Laboratory data

As measured, Ba2AlInO5 (P63/mmc) is found to have a unit cell of a = 5.78 Å, c = 19.62 Å, 15.8 Å³ per atom.